Mg has no band gap: it is a metal.

It takes 0.75 eV to lift an electron across the band gap of Mg2Ge0.4Si0.6.

Consider K2Mg0.5Zn2.5Se4, which has a band gap of about 3.06 eV.

Al2Mg3 is a metal (E_g = 0 eV).